| Crystal | Energy gap (eV) |
|---|---|
| Cu2CdGeS0.8Se3.2 | 1.45 |
| Li2MnSn3S8 | 1.28 |
| TlS2 | 1.4 |
| Pb3.0SBr2.6I1.5 | 2.33 |